AgZnPS₄ has a 2.76 eV bandgap. For Li₃InP₂, the bandgap is approximately 1.99 eV. It takes around 1.0 eV to lift an electron across the bandgap of YP. OsP₄ is characterized by a bandgap of around 0.4 eV.